Table 4. Gap of some solids
Material	E_g (eV)
NdGaO3	3.8
FeGa5U	0
Ga1.8In0.2O3	4.36
NbNi2Ga	0
Cu0.59Ga0.575Ge0.42S2	2.41
Bi2GaNbO7	2.75